The energy gap of Mn₅SiB₂ is 0 eV, as it is metallic. Another example is Ca₃Mn₂O₇, with an energy gap of about 1.29 eV. Mn₂Ga is a metallic conductor, and has no energy gap. Manganese metavanadate (MnV₂O₆) has an energy gap of 1.31 eV. NiMn has no energy gap: it is a metal. Manganese silicon nitride has a 3.5 eV energy gap. The accepted value for the energy gap of LaMnPO is approximately 1.0 eV. For trimanganese silicide, the energy gap is zero. Another example is Mn0.47Zn0.53SiN2, with an energy gap of approximately 3.8 eV. The conduction band of Eu₂MnGe₂S₆O lies approximately 2.34 eV above its valence band.